With a band gap of 2.66 eV, GdBrH2 is a semiconductor.

U3F12(H2O) has a wider band gap (3.8 eV) than C14H14N2O2 (2.5 eV).

The band gap of KH3(SeO3)2 is around 4.88 eV.